Some typical values of the bandgap are 3.5 eV for Y2Mo4O15, 0 eV for NdMo6Se8, 0 eV for SnMo6S8, 0 eV for Tl2Mo6Se6, 0 eV for Mo8P5 and 0 eV for molybdenum (Mo).